{"formula": "BAs (F-43m, 295 K)", "source": "lab-measured", "thermal conductivity of the isotopically enriched crystal [W/(m K)]": 1260}